Reported measurements

CsAuI4O12 (C2, 293 K) | lab-measured | unit cell 17.2 Å³ per atom
Ta3.87Zr1.03Nb0.06Hf0.03C4.72 (Fm-3m) | lab-measured | unit cell a = 4.49 Å
ZnH2C2BrN3 (P21/c, 90 K) | lab-measured | unit cell 15.1 Å³ per atom
LaCuO2.012 (R-3m) | lab-measured | unit cell a = 3.83 Å, c = 17.09 Å
Fe2O3 (R-3c, corundum (alpha), hexagonal setting) | lab-measured | unit cell a = 5.04 Å, c = 13.76 Å
PH8C6NO6 (P21/c, 293 K) | lab-measured | unit cell 10.0 Å³ per atom
SrCoAs2O7 (P21/c, 297 K) | lab-measured | unit cell 13.8 Å³ per atom
Lu2SiO5 (C2/c) | lab-measured | unit cell a = 14.28 Å, b = 6.64 Å, c = 10.25 Å
Er7Te2Au2 (C2/m, 293 K) | lab-measured | unit cell 26.4 Å³ per atom
Fe1.962P0.0228O3 (R-3c) | lab-measured | unit cell a = 5.03 Å, c = 13.75 Å
Tl2Cd2S3O12 (P213) | lab-measured | unit cell a = 10.37 Å, 14.7 Å³ per atom
AgC3O4N (Pbca, 293 K) | lab-measured | unit cell a = 6.99 Å, b = 15.13 Å, c = 7.69 Å, 11.3 Å³ per atom
LuPt2In (Fm-3m, polycrystal, 295 K) | lab-measured | unit cell a = 6.65 Å
P4O7 (P21/c) | lab-measured | unit cell 15.1 Å³ per atom
CaH4NClO5 (Pbca) | lab-measured | unit cell a = 6.68 Å, b = 19.8 Å, c = 9.05 Å, 12.5 Å³ per atom
Sm2Be2GeO7 (P-421m) | lab-measured | unit cell a = 7.53 Å, c = 4.86 Å, 11.5 Å³ per atom
LiPH21S3N7 (P-1) | lab-measured | unit cell 10.0 Å³ per atom
Pr2O2S (P-3m1, powder) | lab-measured | unit cell c = 6.83 Å
Li11P3S (Fm-3m, disordered anti-fluorite solid solution, 296 K) | lab-measured | unit cell a = 5.98 Å
Co1.2Al1.8O4 (Fd-3m) | lab-measured | unit cell a = 8.1 Å
KLaPdO3 (C2/m, 294 K) | lab-measured | unit cell 16.0 Å³ per atom
Ba3Nb4TiO15 (P4bm, filled tetragonal tungsten bronze) | lab-measured | unit cell a = 12.53 Å, c = 4.01 Å
U2N3 (P-3m1) | lab-measured | unit cell a = 3.7 Å, c = 5.84 Å, 13.8 Å³ per atom
K3Na(SO4)2 (P-3m1, 90 K) | lab-measured | unit cell a = 5.63 Å, c = 7.25 Å